Some typical values of the band gap are 0.9 eV for In4S5, 1.32 eV for CuIn5Se8, 2.94 eV for Ba2In2O5, 0 eV for LaIn3, 2.36 eV for Cs2InAgBr6 and 2.92 eV for CsInSnS4.